BaFe2As1.42P0.58 (I4/mmm, 10 K) | measured | unit cell c = 12.75 Å
Ba3Sn2As4 (P21/c) | measured | unit cell a = 8.07 Å, b = 19.86 Å, c = 7.93 Å
ZnTe (F-43m, powder, zinc blende (ZnTe-I)) | measured | unit cell a = 6.11 Å
PdSe2 (Pbca, powder) | measured | unit cell a = 5.74 Å, b = 5.87 Å, c = 7.69 Å
Al(BMo)2 (Cmmm, powder) | measured | unit cell a = 3.08 Å, b = 11.52 Å, c = 3.14 Å
LaNi3.5Mn1.5 (P6/mmm, 20 K) | measured | unit cell a = 5.11 Å, c = 4.1 Å
UTeP (I4/mmm) | measured | unit cell a = 4.1 Å, c = 17.03 Å, 23.9 Å³ per atom
Rh3In2S2 (R-3m, 293 K) | measured | unit cell c = 13.58 Å